Band gap
- PrMo₆Se₈: 0 eV
- Lu0.5Pr0.5VO4: 3.21 eV
- PrFe₄As₁₂: 0 eV
- PrSF: 2.6 eV
- PrOs₄Sb₁₂: 0 eV
- praseodymium vanadate (PrVO₄): 3.06 eV
- Pr₃WO₆Cl₃: 3.34 eV
- PrMnO₃: 1.0 eV
- Mo₃Pt: 0 eV
- CePt₃B: 0 eV